Laboratory data

In0.448Sn0.404Pd3.148 (I4/mmm) was studied experimentally, and its unit cell equals a = 4.083 Å, c = 7.476 Å. As measured, C4H4FN3O (P21/c, 150 K) is found to have a unit cell of b = 9.521 Å. As measured, FeTeCl7 (P1) is found to have a unit cell of a = 6.539 Å, b = 8.388 Å, c = 9.966 Å. Ru0.75V0.25 (P63/mmc) was studied experimentally, and its unit cell equals a = 2.701 Å, c = 4.307 Å. GaRh (Pm-3m) was studied experimentally, and its unit cell equals a = 3.003 Å, 13.55 Å³ per atom. InGa(CuTe2)2 (I-42d) was studied experimentally, and its unit cell equals a = 6.1 Å, c = 12.2 Å. As measured, EuZn2As2 (P-3m1, powder, trigonal CaAl2Si2-type) is found to have a unit cell of a = 4.211 Å, c = 7.181 Å. As measured, SrH10S2O8 (C2/c, 293 K) is found to have a unit cell of 10.26 Å³ per atom. As measured, NiHg2Sb2H24C6S6N6 (C2/c, 293 K) is found to have a unit cell of 11.60 Å³ per atom. Cs2Sn0.97Ga0.03I5.97 (Fm-3m) was studied experimentally, and its unit cell equals a = 11.641 Å. As measured, LiSbF6 (R-3) is found to have a unit cell of a = 5.18 Å, c = 13.6 Å. As measured, C2H5O4N7 (P21/c, 153 K) is found to have a unit cell of 9.37 Å³ per atom. As measured, CsSn0.28Ge0.72Br3 (R3m) is found to have a unit cell of a = 7.969 Å, c = 9.921 Å. HfAs (P63/mmc, powder) was studied experimentally, and its unit cell equals a = 3.765 Å, c = 12.672 Å. As measured, CsSbO2 (C2/c, 293 K) is found to have a unit cell of a = 8.102 Å, b = 9.772 Å, c = 5.576 Å. As measured, C14H8N (C2/c, 190 K) is found to have a unit cell of 10.38 Å³ per atom. As measured, V9Ru (Im-3m) is found to have a unit cell of a = 3.017 Å. Sn0.9V0.1O2 (P42/mnm, nanostructure) was studied experimentally, and its unit cell equals a = 4.703 Å, c = 3.186 Å. As measured, KBiF6 (Ia-3) is found to have a unit cell of a = 10.34 Å, 17.27 Å³ per atom. Nd3CoGe2 (Pnma, polycrystal, 2 K) was studied experimentally, and its unit cell equals a = 11.819 Å, b = 4.254 Å, c = 11.32 Å. C4H4NO (P-1, 293 K) was studied experimentally, and its unit cell equals 9.40 Å³ per atom. LaTaN2O (C2/m) was studied experimentally, and its unit cell equals b = 8.06 Å. Cr3Ge (Pm-3n, powder) was studied experimentally, and its unit cell equals a = 4.631 Å. V (Im-3m) was studied experimentally, and its unit cell equals a = 3.02 Å, 13.78 Å³ per atom. As measured, UMo3B7 (Pnma, 295 K) is found to have a unit cell of a = 11.031 Å, b = 3.099 Å, c = 12.792 Å. As measured, LiTaO3 (R3c) is found to have a unit cell of a = 5.148 Å, c = 13.767 Å. K3ScP2O8 (P-3, 293 K) was studied experimentally, and its unit cell equals a = 9.43 Å, c = 7.629 Å, 13.99 Å³ per atom. RbCuZrS3 (Cmcm, 293 K) was studied experimentally, and its unit cell equals b = 14.621 Å. As measured, NaBeAs (P63/mmc) is found to have a unit cell of a = 3.82 Å, c = 8.948 Å. BaAg2GeS4 (I-42m) was studied experimentally, and its unit cell equals a = 6.828 Å, c = 8.017 Å, 23.36 Å³ per atom. As measured, BiCu2.4Mn4.6O12 (Im-3, 5 K) is found to have a unit cell of a = 7.312 Å. As measured, YbAuIn (P-62m) is found to have a unit cell of a = 7.712 Å, c = 4.029 Å.